NiCo2S4 is a metal, with no energy gap. What is the energy gap of La3Ni4Si4? It has none, as it is a metal. NiCl2 has a 4.7 eV energy gap. Ni3Th7 is a metal (Eg = 0 eV). Cu2NiSnSe4 is a semiconductor whose energy gap is 1.1 eV. NiNb3S6 has an energy gap of 0 eV. It is a metal.